The valence and conduction bands of RhAsS are separated by 1.2 eV.

BaFe4As12 is a metal, with no band gap.

Going from ZnAs2 to Mn3As2H26S8N10, the band gap rises from 0.92 eV to 2.46 eV.

Rb3Ta2AsS11 is known to have a band gap of 2.21 eV.

CaRbFe4As4 is metallic, so its band gap is 0 eV.